The band gap is 2.5 eV for tetraarsenic tetrasulfide (As₄S₄), 1.08 eV for Tl₂Sn(AsSe₃)₂, 0.54 eV for In0.82Ga0.18As and 1.15 eV for rhodium diarsenide (RhAs₂).